- AgBr (Fm-3m): Pressure at which rock-salt AgBr transforms to its denser high-pressure phase on compression at ambient temperature: value (lab-measured) 8.3 GPa
- Si3N4 (Fd-3m, powder): Volume compression of spinel Si3N4 under hydrostatic pressure, given as the zero-pressure bulk modulus B0 = -V dP/dV (positive: the cell shrinks), from a Birch fit to room-temperature volumes below 20 GPa with B0' free (fitted 2.3); uncertainty 11 GPa: value (lab-measured) 317 GPa